Laboratory data

formula	magnetic order (measured)
As2PdU (P4/nmm, in ferromagnetic layers stacked ++-- along c, at 8.7 K, by neutron diffraction)	antiferromagnetic
CuCrP2S6 (Pc, monoclinic layered)	antiferromagnetic
DyAgSb2 (P4/nmm, by magnetic susceptibility, on a single crystal, at low temperature)	antiferromagnetic
Fe2Si2Yb (I4/mmm, of the Yb moments, at low temperature, for Yb)	antiferromagnetic
C2CoTh (Amm2)	none
CeRhAs (Pnma, of the Ce moments, for Ce)	none
GdMn2O5 (Pbam, of the Mn moments, collinear, doubling the 7.4 Å axis, for Mn)	antiferromagnetic
Sr3ZnRhO6 (R-3c, noncollinear, with k = (0, 1/2, 1), by neutron diffraction, on a powder, at low temperature)	antiferromagnetic
B2C2Gd (P4/mbm, on a single crystal, at low temperature)	antiferromagnetic
UCoGe (Pnma, orthorhombic TiNiSi type)	ferromagnetic
Mn2O3 (Pbca, in a noncollinear pattern)	antiferromagnetic
Fe2TeO6 (P42/mnm, powder, tetragonal trirutile, 3 K)	antiferromagnetic
MnF2 (P42/mnm, rutile)	antiferromagnetic
PuSe (Fm-3m)	none
CeNiSnH (Pna21, of the Ce moments, by neutron diffraction, at low temperature, for Ce)	antiferromagnetic
Ge2NdRu2 (I4/mmm, of the Nd moments, by magnetic measurements, at low temperature, for Nd)	ferromagnetic
LaFePO (P4/nmm, down to 1.8 K, by neutron diffraction and magnetisation, on a polycrystal)	none
Y2Mo2O7 (Fd-3m, a spin glass below 22 K, at 1.8 K, by elastic neutron scattering)	none
Ba3CoSb2O9 (P63/mmc, hexagonal 6H perovskite type)	antiferromagnetic
ErAuSn (F-43m, with k = (1/2, 1/2, 1/2), by neutron diffraction, on a polycrystal, at low temperature)	antiferromagnetic
BaNd2ZnO5 (I4/mcm, at 0.75 K, by neutron diffraction, on a powder)	antiferromagnetic
Mn2N (Pbcn)	antiferromagnetic
Ca2NiOsO6 (P21/c, at 5 and 10 K, by x-ray magnetic circular dichroism, on a powder)	ferrimagnetic
Lu2Ir2O7 (Fd-3m, powder, pyrochlore, 1.5 K)	antiferromagnetic
CeIrSi3 (I4mm, at low temperature)	antiferromagnetic
BiFe0.5Sc0.5O3 (Pnma, antipolar orthorhombic perovskite, 1.5 K)	antiferromagnetic
SrFeAsF (P4/nmm, in a striped pattern, at 2 K, by neutron diffraction, on a powder)	antiferromagnetic
YVO3 (Pnma, low-temperature orthorhombic Pbnm)	antiferromagnetic
HoCo2Si2 (I4/mmm, of the Ho moments, in ferromagnetic layers of alternating direction, at 4.2 K, by neutron diffraction, on a powder, for Ho)	antiferromagnetic
NaGdS2 (R-3m, with signs of short-range order below 180 mK, down to 60 mK, by ac susceptibility, on a single crystal)	none
PrAlSi (I41md, tetragonal noncentrosymmetric I41md)	ferromagnetic
GdBiPt (F-43m, powder, half-Heusler (MgAgAs type), 3.6 K)	antiferromagnetic